Table 4. Band-gap energy of some solids
Material	E_g (eV)
CaFe₂O₄	1.9
Ca₂Sn	0.9
CaTl₃	0
CaTe	4.1
Ca₂MgSi₂O₇	7.0
CaTaO₂N	2.4